$E_g$(LiNbO3) = 4.0 eV. The accepted value for the energy gap of Y2O3 is 5.6 eV. Another example is ZrW2O8, with an energy gap of about 4.0 eV. How wide is the energy gap in TaAgSe2O7? It's 3.55 eV. The valence and conduction bands of Sr2NiWO6 are separated by around 3.17 eV. What is the energy gap of BaIrO3? It is about 0.15 eV.